OsAsS (Eg = 1.3 eV) is a semiconductor. For AgScO2, the bandgap is about 3.8 eV. K2La2Ti3O10 has a 3.6 eV bandgap. Take the bandgap of K6Sb12O18(SbS3)2 to be approximately 2.25 eV. RbBe2BO3F2's bandgap is around 8.18 eV. The bandgap of silver carbonate (Ag2CO3) is 2.5 eV.